Y4O4Se2.83 is a semiconductor whose band gap is 1.28 eV. Nickel(II) niobate is a semiconductor whose band gap is approximately 2.2 eV. Ba3In2O5Cu2S1.5Se0.5 and K0.8Ti1.73Li0.27O4 have band gaps of 1.65 and 3.79 eV, respectively.